Laboratory data

formula & method & unit cell \\
\hline
PdSe (P42/mbc, 153 K) & experiment & a = 11.565 Å, c = 6.998 Å, 19.50 Å³ per atom \\
Ni2In (P63/mmc, powder) & experiment & c = 5.163 Å \\
Ba2GeTe2Se2 (P21/m) & experiment & 33.13 Å³ per atom \\
Zn4P6N12O (I-43m) & experiment & a = 8.242 Å \\